The energy gap in Ag0.5Ga0.5Ge0.5Se2 amounts to about 1.86 eV.

Cs2CdGe3Se8 ($E_g$ = 2.49 eV) is a semiconductor.